Gap
- Hg3Te2UCl6: 2.6 eV
- CsTl0.9Cl3: 2.5 eV
- Cs3Bi2Br6.75Cl2.25: 2.67 eV
- CsPb2Cl0.93Br4.07: 3.88 eV
- RbPb2Cl2Br3: 3.62 eV
- CsPbBr2.4Cl0.6: 2.41 eV